| Material | E_g (eV) |
|---|---|
| Mn3TeO6 | 2.6 |
| Gd3Ga5O12 | 5.7 |
| KBa2Ta3O10 | 3.5 |
| NaMnPO4 | 5.18 |